The gap of CsSnBr0.99Cl2.01 (2.42 eV) is narrower than that of PbBiO₂Br (2.47 eV).

For Re₆S₈Br₂, Eg = 1.7 eV.

Sb₄Br₂O₅ is characterized by a gap of around 3.4 eV.

The gap of BiBr (0.22 eV) is narrower than that of Cs₂TiBr₆ (1.8 eV).